Values from experiment

By experiment, one obtains for LiAuI4 (P21/c) a unit cell of 33.1 Å³ per atom.

By experiment, one obtains for InAs0.3P0.7 (F-43m, 300 K) a unit cell of a = 5.93 Å.

By experiment, one obtains for Tb2SnS5 (Pbam, 293 K) a unit cell of a = 7.72 Å, b = 11.25 Å, c = 3.81 Å.

By experiment, one obtains for C8H6Cl2CuN2 (C2/m, 113 K) a unit cell of 11.1 Å³ per atom.

Measurements on AlBi2Se2BrCl4 (P-1, 293 K) yield a unit cell of 28.4 Å³ per atom.

Measurements on CdPSe3 (R-3, powder, 295 K) yield a unit cell of a = 6.51 Å, c = 20.06 Å.

By experiment, one obtains for Sb3Pd8 (R3) a unit cell of a = 7.59 Å, c = 43.2 Å, 16.3 Å³ per atom.

By experiment, one obtains for HgBa2CuO4.07 (P4/mmm) a unit cell of a = 3.88 Å, c = 9.5 Å.

Measurements on BaFe(CO3)2 (R-3m) yield a unit cell of a = 5.06 Å, c = 17.03 Å.

By experiment, one obtains for ThH6C2NF5 (P21/c, 150 K) a unit cell of 9.3 Å³ per atom.

By experiment, one obtains for FeGe (P6/mmm, B35 (CoSn-type) kagome, above CDW transition, 150 K) a unit cell of a = 4.98 Å, c = 4.05 Å.

By experiment, one obtains for CaCo(SiO3)2 (C2/c, powder) a unit cell of a = 9.81 Å, b = 8.95 Å, c = 5.25 Å.